cobalt triantimonide (CoSb3)
Band gap: 0.23 eV

TbCo9Si4
Band gap: 0 eV